Laboratory data

H5C5INCl (P-1, 295 K) by measurement -> unit cell 14.76 Å³ per atom
BaSnO3 (Pm-3m, powder) by measurement -> unit cell a = 4.118 Å
C12H28BrN (I-4, 150 K) by measurement -> unit cell a = 8.205 Å, c = 10.739 Å, 8.61 Å³ per atom
EuPSe3 (P21/c) by measurement -> unit cell 26.50 Å³ per atom
H4Pb3C4Br4O4 (Pbcn, 298 K) by measurement -> unit cell a = 8.219 Å, b = 14.718 Å, c = 10.734 Å, 17.09 Å³ per atom
PbSn0.45Ti0.55O3 (P4mm) by measurement -> unit cell a = 3.975 Å, c = 4.064 Å
TbSi2Os2 (I4/mmm) by measurement -> unit cell a = 4.134 Å, c = 9.725 Å, 16.62 Å³ per atom
NiRuMnSn (Fm-3m, L2_1-type with Ni/Ru disorder on 4c/4d, 300 K) by measurement -> unit cell a = 6.145 Å
K2TeSe2 (Cmc21, orthorhombic K2S3 type, 100 K) by measurement -> unit cell a = 7.834 Å, b = 10.456 Å, c = 7.771 Å
Ti6Sn5 (P63/mmc) by measurement -> unit cell a = 9.248 Å, c = 5.69 Å, 19.16 Å³ per atom
Sr2Nb2O7 (Cmc21) by measurement -> unit cell a = 3.933 Å, b = 26.726 Å, c = 5.683 Å, 13.58 Å³ per atom
ZrAl4C4 (P-3m1, powder) by measurement -> unit cell a = 3.325 Å, c = 21.972 Å
FeH8C4S4N6 (P-1) by measurement -> unit cell 12.51 Å³ per atom
Rb4Br2O (I4/mmm) by measurement -> unit cell a = 5.444 Å, c = 17.25 Å, 36.52 Å³ per atom
TaSnO3 (Pm-3m) by measurement -> unit cell a = 3.88 Å, 11.68 Å³ per atom
Dy3CoGaS7 (P63, powder) by measurement -> unit cell a = 9.531 Å